BaSrTa₂(NO₂)₂
Gap: 1.95 eV

Sr₃GeOS₄
Gap: 4.1 eV

Sr₂NiTeO₆
Gap: 3.71 eV

SrMnGe₂O₆
Gap: 3.39 eV

Sr₃Ge₂O₄Se₃
Gap: 2.96 eV

SrIBr
Gap: 5.7 eV